Measured properties

composition & method & bulk modulus [GPa] \\
\hline
Fe7C3 (P63mc, powder, hexagonal, ferromagnetic, 300 K) & experiment & 186 \\
Zn4B6O13 (I-43m) & experiment & 196 \\
Cu2O (Pn-3m, cuprite, simple cubic) & experiment & 112 \\
Sr2IrO4 (I41/acd, powder, 20 K) & experiment & 162 \\
Mg2.75Fe0.16Al0.17Si1.92H4O9 (P31m, 295 K) & experiment & 71 \\
SrMoO4 (I41/a, powder, scheelite, 300 K) & experiment & 71 \\
CaSO6H4 (C2/c, 295 K) & experiment & 42 \\
CuAgO2 (C2/m, powder) & experiment & 118 \\
CsH (Fm-3m, powder) & experiment & 8 \\
Al2Fe3(SiO4)3 (Ia-3d, polycrystal) & experiment & 175 \\
LaAlO3 (R-3c) & experiment & 196 \\
NaCrSi2O6 (C2/c) & experiment & 128 \\